The gap of CeRhIn5 is 0 eV, as it is metallic. RhAs2 is a semiconductor with a gap of approximately 1.15 eV. What is the gap of LuRh4B4? It has none, as it is a metal. What is the gap of BaRh2? It has none, as it is a metal. RhTe2 is a metal (Eg = 0 eV). BaRh2P2 is metallic, so its gap is 0 eV.